TiS3
Band gap: 1.07 eV

ZrS
Band gap: 0 eV

ZrS2
Band gap: 1.68 eV

MnSb2S4
Band gap: 1.0 eV

BaS
Band gap: 3.8 eV

HfS2
Band gap: 1.96 eV

TlSbS2
Band gap: 1.56 eV

BiSBr
Band gap: 1.88 eV

K2CdSnS4
Band gap: 2.2 eV

Cd2GaAgS4
Band gap: 2.28 eV